Table 2. Bandgap of some solids
Material	Eg (eV)
TaN	0
V3AsN	0
NaH4C3N3O4	5.06
V3PN	0
BaMg3SiN4	4.0
Sr3BiN	0.89
BaSrTa2(NO2)2	1.95
CaSiN2 (orthorhombic)	4.16
C8H22N2O20	4.01
VN	0